Experimental results

Ir0.64W0.36 (P63/mmc, load 0.245 N) by measurement -> Vickers hardness 13 GPa